ZrSSe has a 1.46 eV band gap.

Li₂CdGeSe₄ ($E_g$ = 2.5 eV) is a semiconductor.

Ba3In2O5Cu2S0.5Se1.5 is a semiconductor with a band gap of around 1.44 eV.

What is the band gap of CsSmGeSe₄? It is 2.2 eV.

Cs₂FeP₂Se₆ has a wider band gap (2.02 eV) than copper indium selenide (1.02 eV).